Na₂Zn₂S₃ (Eg = 3.6 eV) is a wide-gap material.

Ni₃Sn₂S₂ has a band gap of 0 eV. It is a metal.